| Crystal | Band gap (eV) |
|---|---|
| Rb7Sb3Cl16 | 3.27 |
| Ce3Pt3Sb4 | 0.08 |